Bandgap
- VAl(TeO₄)₂: 2.9 eV
- NaScTe₂: 1.2 eV
- Sr2Ni0.2Zn0.8TeO6: 4.05 eV
- Cd0.2945Hg0.7055Te: 0.22 eV